| Crystal | Gap (eV) |
|---|---|
| NbGe₂ | 0 |
| Na₂ZnGe₂Se₆ | 2.36 |